Experimental results

composition, source, value [degrees C]
"ScS (Fm-3m, powder): Order-disorder temperature of the scandium vacancies in Sc0.81S (19% of Sc sites empty): below it the vacancies order on alternate (111) metal planes (R-3m), above it they are random in the rock-salt lattice (uncertainty 20 degrees C)", measured, 700
"BaTiO3 (R3m): Ferroelectric ordering (Curie) temperature, rhombohedral to cubic paraelectric in one dielectric anomaly, with 11% of Ti replaced by Sn; down from a Curie point of 130 C in undoped BaTiO3", measured, 41
"CuInSe2 (I-42d, powder): Cu/In order-disorder temperature: tetragonal chalcopyrite with Cu and In on distinct sites below it, cubic sphalerite with Cu and In disordered above it", measured, 808
SrTiO3 (Pm-3m): Ferroelectric Curie temperature (cubic to tetragonal on cooling) of SrTiO3 with 60% of the Sr replaced by Ba, measured, 7.5
"BaTiO3 (R3m): Ferroelectric ordering (Curie) temperature, rhombohedral to cubic paraelectric in one dielectric anomaly, with 15% of Ti replaced by Sn; down from a Curie point of 130 C in undoped BaTiO3", measured, 10
"Ag (Fm-3m, 4-layer polytype, film): Onset temperature, on heating at 2 K/min, of the irreversible, exothermic transformation of metastable hexagonal 4H silver (ABCB stacking, not simple 2H hcp) to fcc silver; a kinetic onset, not an equilibrium transition temperature", measured, 155.6
"Ni (Fm-3m): Chemical order-disorder temperature of Ni with 50 at.% Pt (NiPt): on cooling below it, the disordered fcc solid solution orders into the tetragonal L1_0 structure in a first-order transition", measured, 645